The gap is 0 eV for Hg₃Mg₅, 8.7 eV for Mg₃Al₂Si₃O₁₂, 0.28 eV for Mg3Sb1.5Bi0.5 and 0 eV for LaMg₂.